For TlGaSn₂Se₆, $E_g$ = 1.86 eV. Pb₇Bi₄Se₁₃ is a narrow-gap material with a bandgap of 0.29 eV. Sn₂P₂Se₆'s bandgap is approximately 1.73 eV. TlMo₆Se₈ has a bandgap of 0 eV. It is a metal. K₄GeSe₄'s bandgap is about 2.46 eV. BaBiSe₃ is a semiconductor whose bandgap is around 0.9 eV. Cu2CdGeS0.8Se3.2 has a bandgap of about 1.45 eV. $E_g$(ReSeS) = 1.39 eV. The bandgap is 2.15 eV in BaPd(SeO₃)₂, against 2.03 eV in Li₂MnSnSe₄.